Mg2Ge0.8Si0.2 is a semiconductor with a band gap of 0.71 eV. What is the band gap of LaRu3Si2? It has none, as it is a metal. How wide is the band gap in FeSi4P4? It's 1.18 eV. The accepted value for the band gap of Ag2In2SiSe6 is about 1.68 eV. LaSi10 has no band gap: it is a metal. What is the band gap of Y6Si2.5S14? It is 2.4 eV. Na3Si17 is a metal (E_g = 0 eV). The accepted value for the band gap of AgLaSiS4 (P21/c) is about 3.33 eV. Ca6SiGeO2 (E_g = 0.84 eV) is a semiconductor. What is the band gap of Cu2.07Zn1.06Ge0.86Si0.10Se4? It is approximately 1.36 eV.